Band gap
- CuGa0.95In0.05Se2: 1.65 eV
- LiGa₂Rh: 0 eV